| Compound | Energy gap (eV) |
|---|---|
| Cs3Bi1.2Sb0.8Br9 | 2.47 |
| Cs2KBiCl6 | 3.35 |
| CsCu2Br3 | 3.89 |
| CsZnDyTe3 | 2.12 |